Measured properties

- GaAgSe2 (I-42d, polycrystal, 870 K): Solubility limit of ZnSe in chalcopyrite AgGaSe2 at 870 K, in mol% ZnSe along the AgGaSe2-ZnSe join (Zn replaces Ag and Ga in equal numbers, not Ag alone): value (measured) 22 mol% ZnSe